The gap is 2.1 eV for MnCdTe2, 0 eV for ErMn6Sn6, 0.28 eV for MnP4 (C2/c) and 1.35 eV for YbMnO3.